| Material | Band gap (eV) |
|---|---|
| Rb1.56Ni0.78Ti7.22O16 | 2.45 |
| RbTaN2 | 2.5 |